Laboratory data

SiO2 (P3121): Frequency of the highest alloy-induced Si-O-Ge bridge Raman line in alpha-quartz with 98.2% of Si replaced by Ge, at room temperature. The line is absent from pure SiO2 and GeO2, and moves down slightly as Ge increases by measurement -> value 1022.6 cm-1
MnF2 (P42/mnm): Impurity-host exchange integral J2' between an isolated Ni2+ impurity on a Mn site in antiferromagnetic MnF2 and its next-nearest Mn neighbours (opposite sublattice), fitted to five measured impurity magnon frequencies; negative is antiferromagnetic; dilute limit by measurement -> value -3.41 cm-1